Some typical values of the band-gap energy are 1.73 eV for Sn2P2Se6, 1.95 eV for Ag6PS5Br, 0 eV for SrNi2P2 and 1.5 eV for Zn3P2.